{"formula": "PrRu4B4 (I41/acd)", "source": "experimental", "unit cell": "a = 7.513 Å, c = 15.071 Å"}
{"formula": "Co2Ge (P63/mmc)", "source": "experimental", "unit cell": "a = 3.914 Å, c = 5.004 Å"}
{"formula": "BaGe0.09Ti0.91O3 (P4mm, tetragonal perovskite, 300 K)", "source": "experimental", "unit cell": "a = 3.99 Å, c = 4.031 Å"}
{"formula": "Si8BNO18 (P21/c)", "source": "experimental", "unit cell": "17.19 Å³ per atom"}
{"formula": "Gd3Cu4Sn4 (Immm, powder)", "source": "experimental", "unit cell": "a = 4.474 Å, b = 6.939 Å, c = 14.743 Å"}
{"formula": "Gd2Rh3Ga (R-3m, polycrystal)", "source": "experimental", "unit cell": "a = 5.583 Å"}
{"formula": "Cu2AsO5 (P21/c)", "source": "experimental", "unit cell": "13.06 Å³ per atom"}
{"formula": "PrNb3O9 (P21/c, 293 K)", "source": "experimental", "unit cell": "12.84 Å³ per atom"}
{"formula": "SmMn3V4O12 (Im-3, powder)", "source": "experimental", "unit cell": "a = 7.453 Å"}
{"formula": "Zn0.99Mo0.01O (P63mc, film)", "source": "experimental", "unit cell": "a = 3.257 Å, c = 5.205 Å"}
{"formula": "SrTe (Fm-3m, powder)", "source": "experimental", "unit cell": "a = 6.659 Å"}
{"formula": "BaH4C4O6 (P212121, 293 K)", "source": "experimental", "unit cell": "a = 8.181 Å, b = 8.392 Å, c = 9.036 Å, 10.34 Å³ per atom"}
{"formula": "UTi2O6 (C2/m, powder)", "source": "experimental", "unit cell": "a = 9.813 Å, b = 3.769 Å, c = 6.924 Å"}
{"formula": "Li3TaO4 (C2/c)", "source": "experimental", "unit cell": "a = 8.508 Å, b = 8.516 Å, c = 9.338 Å"}
{"formula": "Na5Ho(WO4)4 (I41/a, 300 K)", "source": "experimental", "unit cell": "a = 11.44 Å, c = 11.347 Å"}
{"formula": "FeCuO2 (R-3m)", "source": "experimental", "unit cell": "a = 3.034 Å, c = 17.166 Å, 11.41 Å³ per atom"}
{"formula": "ZnAg (Pm-3m)", "source": "experimental", "unit cell": "a = 3.156 Å, 15.72 Å³ per atom"}
{"formula": "Pd0.5Ag0.5 (Fm-3m)", "source": "experimental", "unit cell": "a = 3.975 Å"}
{"formula": "H14C4N2Cl2O (C2/c, 296 K)", "source": "experimental", "unit cell": "8.99 Å³ per atom"}
{"formula": "CaCuO2 (P4/mmm, powder)", "source": "experimental", "unit cell": "a = 3.853 Å, c = 3.177 Å"}
{"formula": "CeRhIn5 (P4/mmm)", "source": "experimental", "unit cell": "a = 4.656 Å, c = 7.542 Å"}
{"formula": "NaDyP2H2CO7 (P21/c, 296 K)", "source": "experimental", "unit cell": "11.83 Å³ per atom"}
{"formula": "C10H6F3O2 (P-1, 203 K)", "source": "experimental", "unit cell": "10.50 Å³ per atom"}
{"formula": "Ba0.95Pb0.05TiO3 (P4mm)", "source": "experimental", "unit cell": "a = 3.989 Å, c = 4.038 Å"}